The band gap is 0 eV for LaNiC₂, 0.27 eV for Ta₂NiS₅, 0 eV for U₆Ni and 0 eV for Sr₄Sc₂O₆Ni₂P₂.